Values from experiment

TiO2 (I41/amd, film): Lower bound on the drop in refractive index of anatase when F replaces one O atom in 40 (TiO1.95F0.05), relative to undoped TiO2; positive means a lower index, the measured drop exceeds this value and includes the effect of the doped electrons (wavelength not stated) by measurement -> value 0.2 dimensionless
SnO2 (P42/mnm): Mode Grüneisen parameter (B/ω)(dω/dP) of the A1g Raman mode (636 cm-1) of rutile-type SnO2 under hydrostatic pressure (positive means the frequency rises under compression) by measurement -> value 1.73 dimensionless